Cu1.1Al0.9Se1.9's band gap is about 2.61 eV. TlInSe2 has a wider band gap (1.21 eV) than CuInSnSe4 (0.71 eV). CuSSe is a metal, with no band gap.